LaIrSi has no band gap: it is a metal. The band gap of LaCu2Si2 is 0 eV, as it is metallic. LaPtSi is a metal ($E_g$ = 0 eV). The band gap of LaPt2 is 0 eV, as it is metallic. Krypton (Kr) has a wider band gap (11.61 eV) than La3TaO7 (4.6 eV).